Experiment gives GeSe (Pnma, surface, (100) face, orthorhombic layered) an ionisation energy of 5.12 eV.